Pr4Se3O4
Band gap: 1.87 eV

CuGa3Se5
Band gap: 1.82 eV

RbHfCuSe3
Band gap: 1.2 eV

Na4MgGe2Se6
Band gap: 2.53 eV

La2SnSe5
Band gap: 1.65 eV

Fe2SiSe4
Band gap: 0.66 eV

TlFeSe2
Band gap: 0.68 eV

Li2MgSnSe4
Band gap: 2.62 eV

Tl2SnHgSe4
Band gap: 1.26 eV

Bi2TeSe2
Band gap: 0.25 eV